How wide is the band gap in zinc metavanadate (ZnV2O6)? It's about 2.09 eV.

Barium orthoplumbate and Bi4B2O9 have band gaps of 1.7 and 3.02 eV, respectively.

For EuC4O4, the band gap is 2.64 eV.